EuV2BiO8 has a wider band gap (2.64 eV) than C8H22N2OBi2I8 (1.91 eV).